Zn₂In₂S₅ has a band gap of about 2.62 eV.

The valence and conduction bands of LiZnP are separated by about 2.04 eV.

Sr(ZnGe)₂ has a band gap of 0 eV. It is a metal.

The valence and conduction bands of Zn₃WN₄ are separated by about 4.0 eV.